Some typical values of the gap are 3.6 eV for Ba2CaWO6, 2.15 eV for BaPd(SeO3)2, 0 eV for NbO and 8.1 eV for YPO4.